Values from experiment

formula & method & value [°C] \\
\hline
GeO2 (P42/mnm): Critical (consolute) temperature of the miscibility gap in rutile-type Ge1-xTixO2 at a pressure of 6.6 GPa, at x = 0.57; above it GeO2 and TiO2 form a complete solid solution, below it they unmix into two rutile phases & experiment & 1630 \\